Laboratory data

[experimental] ZnS (P63mc, powder): Increase of the lattice constant c of wurtzite ZnS for each mol% of Zn replaced by Fe, linear from 0 to 34 mol% FeS (positive means expansion): value = 0.000886 A per mol% FeS